| compound | Curie-Weiss temperature [K], experimental |
|---|---|
| PrAgSb2 (P4/nmm, in the basal plane, from the magnetic susceptibility, on a single crystal) | 6.3 |
| AgCrS2 (R3m) | -55 |
| MnSb2O6 (P321, from the magnetic susceptibility, on a powder) | -19.6 |
| Mn(SbO2)2 (P42/mbc, from the magnetic susceptibility, on a polycrystal) | -190 |